Measured properties

## In2Ge2O7 (C2/m, 300 K)
Measured results
unit cell: 12.73 Å³ per atom

## MnFe (Fm-3m)
Measured results
unit cell: a = 3.629 Å

## Mg0.975Al0.016Si1.001O3 (R-3)
Measured results
unit cell: a = 4.729 Å, c = 13.55 Å

## Ti3Al2NiO (Fd-3m)
Measured results
unit cell: a = 11.38 Å, 13.16 Å³ per atom

## CuAu (P4/mmm)
Measured results
unit cell: a = 2.8 Å, c = 3.67 Å

## ZnC4O4N18H12 (P21/c, 293 K)
Measured results
unit cell: 9.57 Å³ per atom

## Pb(SeCN)2 (Pnma, powder, 298 K)
Measured results
unit cell: a = 12.657 Å, b = 4.303 Å, c = 10.839 Å

## Mn3PdN (Pm-3m, 295 K)
Measured results
unit cell: a = 3.98 Å

## Ti3SbC2 (P63/mmc, powder)
Measured results
unit cell: c = 18.443 Å

## Cr2GeC (P63/mmc, powder)
Measured results
unit cell: c = 12.101 Å

## Na9V14O35 (P2/c, 293 K)
Measured results
unit cell: 12.92 Å³ per atom

## MoPt (Pmma)
Measured results
unit cell: a = 4.475 Å, b = 2.729 Å, c = 4.914 Å

## KCdN3O6 (Pm-3)
Measured results
unit cell: a = 5.325 Å, 13.73 Å³ per atom

## KFeCl3 (Pnma)
Measured results
unit cell: a = 8.715 Å, b = 3.845 Å, c = 14.15 Å, 23.71 Å³ per atom

## MnSi (P213)
Measured results
unit cell: a = 4.556 Å, 11.82 Å³ per atom

## Zr2Co0.176Ni0.824 (I4/mcm, 303 K)
Measured results
unit cell: a = 6.481 Å, c = 5.279 Å